Forbidden gap
- copper monoiodide (CuI): 3.0 eV
- Cs2SnI5.28Cl0.72: 1.38 eV
- lanthanum(III) iodide: 3.3 eV
- niobium(V) iodide (NbI5): 1.0 eV